| Crystal | Band gap (eV) |
|---|---|
| ZnTm2S4 | 3.6 |
| K2ZnTe2 | 3.0 |